The band gap of CeFe₂Ge₂ is 0 eV, as it is metallic.

Cadmium germanium arsenide (CdGeAs₂) has a band gap of about 0.53 eV.

What is the band gap of Cu2.03Zn1.04Ge0.66Si0.31Se4? It is around 1.47 eV.

The accepted value for the band gap of ZGP (ZnGeP₂) is 2.2 eV.